Reported measurements

As measured, K3Pr(BO3)2 (Pnma, 296 K) is found to have a unit cell of a = 9.094 Å, b = 7.172 Å, c = 11.231 Å.

CuCl2 (C2/m, powder, monoclinic layered, 293 K) was studied experimentally, and its unit cell equals a = 6.897 Å, b = 3.296 Å, c = 6.816 Å.

As measured, YMg2Cu9 (P63/mmc, powder, hexagonal, ordered CeNi3-derived, 300 K) is found to have a unit cell of a = 5 Å, c = 16.19 Å.

As measured, GdFe10V2 (I4/mmm) is found to have a unit cell of a = 8.517 Å, c = 4.774 Å.

CaCO3 (P6522) was studied experimentally, and its unit cell equals a = 7.29 Å, c = 25.302 Å, 12.94 Å³ per atom.

NbTe2 (C2/m, distorted 1T (1T') monoclinic, 300 K) was studied experimentally, and its unit cell equals a = 19.39 Å, b = 3.642 Å, c = 9.375 Å.

As measured, C3H5ON (P21/c) is found to have a unit cell of 9.04 Å³ per atom.

As measured, Ti0.73Nb0.27 (Im-3m, beta (bcc)) is found to have a unit cell of a = 3.29 Å.

CoTiO3 (R-3, 100 K) was studied experimentally, and its unit cell equals a = 5.06 Å, c = 13.892 Å.

As measured, Na8Ga5.52Si40.48 (Pm-3n, type-I clathrate, 302 K) is found to have a unit cell of a = 10.321 Å.

As measured, Ca0.977Fe0.023O (Fm-3m) is found to have a unit cell of a = 4.802 Å.

C4H13O2N5Cl2 (C2/c, 298 K) was studied experimentally, and its unit cell equals 10.19 Å³ per atom.

Cr3Pb5F19 (I4cm) was studied experimentally, and its unit cell equals a = 14.384 Å, c = 7.408 Å, 14.19 Å³ per atom.

MnWO4 (P2/c, powder, 300 K) was studied experimentally, and its unit cell equals a = 4.83 Å, b = 5.76 Å, c = 4.998 Å.

As measured, PrTl(MoO4)2 (P4/nnc) is found to have a unit cell of a = 6.317 Å, c = 9.553 Å.

Co2.5Al0.5O4 (Fd-3m) was studied experimentally, and its unit cell equals a = 8.091 Å.

As measured, Os0.90Pt0.10 (P63/mmc) is found to have a unit cell of a = 2.738 Å, c = 4.346 Å.

As measured, C9H7NO4 (P21, 130 K) is found to have a unit cell of 9.94 Å³ per atom.

K2LiAlF6 (R-3m) was studied experimentally, and its unit cell equals a = 5.617 Å, c = 27.576 Å, 12.56 Å³ per atom.

As measured, CuInS0.4Se1.6 (I-42d) is found to have a unit cell of a = 5.747 Å, c = 11.432 Å.

As measured, Mg0.95Fe0.05SiO3 (Pnma) is found to have a unit cell of b = 6.902 Å.

As measured, SrPdCd2 (Cmcm) is found to have a unit cell of b = 10.63 Å.

LuClO (R-3m, powder) was studied experimentally, and its unit cell equals a = 3.709 Å, c = 27.779 Å.

As measured, TbC6P2O11N3H10 (C2/c, 103 K) is found to have a unit cell of 10.50 Å³ per atom.